LaNiAsO is a metallic conductor, and has no band gap. The band gap of Ga0.877In0.123As0.112Sb0.888 (0.58 eV) is narrower than that of silver(I) arsenate (Ag₃AsO₄) (1.55 eV). The accepted value for the band gap of arsenic is 0.3 eV. For Na0.35K0.65AsSe2, E_g = 2.01 eV. The accepted value for the band gap of AgAsSe₂ is 0.9 eV.